Measured properties

LiNbO3 (R3c, ferroelectric, single domain, along c) | measured | static permittivity 27
Al2ZnO4 (Fd-3m) | measured | static permittivity 8.5
Gd2CuO4 (I4/mmm, in the basal plane, 300 K) | measured | static permittivity 13.5
Pb0.909Sn0.091Te (Fm-3m, 1.6 K) | measured | static permittivity 2840
Bi0.35Y0.65VO4 (I41/amd) | measured | static permittivity 20.5
BaMoO4 (I41/a) | measured | static permittivity 9.84
CdO (Fm-3m) | measured | static permittivity 21.9
AgCl (Fm-3m, at 2 K) | measured | static permittivity 9.55
EuCrO3 (Pnma, polycrystal) | measured | static permittivity 18.7
Tl3AsSe3 (R3m) | measured | static permittivity 26
RbTaO3 (Amm2, 5 K) | measured | static permittivity 200
Mg0.55Zn0.45O (Fm-3m, film) | measured | static permittivity 10.5
Ba3Ta2MgO9 (P-3m1, polycrystal) | measured | static permittivity 25
ZnSiP2 (I-42d) | measured | static permittivity 11.52
PbI2 (P-3m1, in the basal plane) | measured | static permittivity 26.75
YAlO3 (Pnma, orthorhombic distorted perovskite (Pbnm), along c, 300 K) | measured | static permittivity 15.67
CaMoO4 (I41/a, ceramic, scheelite, tetragonal) | measured | static permittivity 10.79
Mg0.25Zn0.75Al2O4 (Fd-3m) | measured | static permittivity 8.4
KBr (Fm-3m) | measured | static permittivity 4.9
YVO4 (I41/amd, in the basal plane, 13 K) | measured | static permittivity 9.318
Cd0.94Zn0.06As2 (I4122, in the basal plane, 295 K) | measured | static permittivity 18.6
C (Fd-3m, film, diamond) | measured | static permittivity 5.5
NaCl (Fm-3m, 4.2 K) | measured | static permittivity 5.43
Li2TiGeO5 (P4/nmm, powder) | measured | static permittivity 9.43
CuAlO2 (R-3m, in the basal plane) | measured | static permittivity 9.3
BN (P63/mmc, monolayer, hexagonal monolayer, along c) | measured | static permittivity 3.62
Li2WO4 (R-3, polycrystal) | measured | static permittivity 5.5
LiH (Fm-3m) | measured | static permittivity 12.9
FeSi (P213, 20 K) | measured | static permittivity 300
Ca3WO6 (P21/c, polycrystal) | measured | static permittivity 15.3
Y2O3 (Ia-3, film, cubic) | measured | static permittivity 12
LiCl (Fm-3m, 4.2 K) | measured | static permittivity 10.83